Some typical values of the bandgap are 1.3 eV for CuNb₃O₈, 1.6 eV for vanadyl molybdate, 3.66 eV for Lu0.5Tm0.5VO4, 3.6 eV for zinc hydroxyfluoride (Zn(OH)F), 3.0 eV for LiBi₄Nb₃O₁₄, 4.4 eV for lanthanum gallium oxide (LaGaO₃), 3.85 eV for BiPO₄ (P21/c), 3.79 eV for holmium vanadate, 2.12 eV for PbHg₃Ti₄O₁₂ and 8.3 eV for dicalcium pyrophosphate (Ca₂P₂O₇).